| Material | Bandgap (eV) |
|---|---|
| CdAlInS₄ | 3.2 |
| Ga0.4In1.6Se3 | 2.04 |